Reported measurements

composition	unit cell (experimental)
LaB6 (Pm-3m)	a = 4.16 Å